Measured properties

## Co2P2O7 (P21/c, 173 K)
Measured results
unit cell: 10.99 Å³ per atom

## Rb2LiVO4 (Cmc21)
Measured results
unit cell: a = 5.879 Å, b = 11.701 Å, c = 7.933 Å, 17.05 Å³ per atom